The band gap of Rh3Y7 is 0 eV, as it is metallic. What is the band gap of RhSe3? It is approximately 0.7 eV. For GdRh2Si2, the band gap is zero. For Rh17S15, the band gap is zero.